Experimental results

[measured] CdSe (P63mc, polycrystal, 295 K): mean speed of sound = 1.831 km/s